The conduction band of Ni(HO)2 lies 3.5 eV above its valence band. How wide is the band gap in Mn3As2H26S8N10? It's approximately 2.46 eV. SiHO0.14 is characterized by a band gap of around 2.47 eV. The band gap in Bi2O2(OH)(NO3) amounts to 3.24 eV.